Ag₂BaSnSe₄ is a semiconductor. Its band gap is 1.42 eV. BaMoO₄'s band gap is approximately 4.43 eV. BaHg is a metal, with no band gap. With a band gap of about 1.08 eV, Ba₂YGaTe₅ is a semiconductor. Consider BaMn₂Sb₂, which has a band gap of 0.41 eV. BaLa₂Ti₃O₁₀ is a wide-gap material with a band gap of approximately 3.33 eV. Ba1.25Sr0.75ZnWO6 has a 3.34 eV band gap. BaTi(PO₄)₂ has a wider band gap (3.8 eV) than Ba0.928Ca0.072Si2 (1.17 eV). Consider Rb₂Ba(MoO₄)₂, which has a band gap of about 4.4 eV.